Reported measurements

formula	value (experimental) [meV per % Bi]
InSb (F-43m, 4 K): Approximate decrease of the band gap of bulk InSb crystals per 1% of Sb atoms replaced by Bi, at 4 K; positive means the gap narrows	38
InSb (F-43m, film, 295 K): Approximate decrease of the band gap (optical absorption edge) of InSb per 1% of Sb atoms replaced by Bi, at room temperature, up to 2.4% Bi; positive means the gap narrows	35
InSb (F-43m, 4 K): Decrease of the band gap of bulk InSb at 4 K per 1% of Sb atoms replaced by Bi (approximate; positive means the gap narrows)	38
InP (F-43m): Change in the direct band gap E0 of InP1-xBix per 1% of P atoms replaced by Bi, for x up to 0.034 (negative: the gap narrows as Bi is added)	-83